Nickel disulfide's band gap is 0.27 eV. TaNi2Al is metallic, so its band gap is 0 eV. It takes around 4.74 eV to lift an electron across the band gap of nickel phosphate (Ni3(PO4)2). What is the band gap of nickel(II) sulfide (NiS)? It is 0.15 eV. YNiGe3 has a band gap of 0 eV. It is a metal. UGa5Ni is a metallic conductor, and has no band gap. NiTa2 has a band gap of 0 eV. It is a metal. Lithium nickel oxide (LiNiO2) is a narrow-gap material whose band gap is around 0.4 eV. NiTa3S6 is a metal, with no band gap. The band gap of dinickel phosphide (Ni2P) is 0 eV, as it is metallic.